Experimental results

## InSe (R3m, 3-layer polytype): Relative change of the direct band gap, ΔEg/Eg, on going from ambient pressure to 4 GPa of hydrostatic pressure (positive: the gap widens overall, after a small initial decrease below 1 GPa)
Measured results
value: 13 %

## GeTe (R3m, powder): Approximate total relative increase of the unit-cell volume on warming from 25 K to 300 K in unsubstituted rhombohedral GeTe (x = 0, the reference of a GeTe1-xSex series)
Measured results
value: 0.8 %